## Sb2Se3 (Pnma, by positron annihilation lifetime spectroscopy, on a single crystal lightly doped with tin)
Experimental results
positron lifetime: 261 ps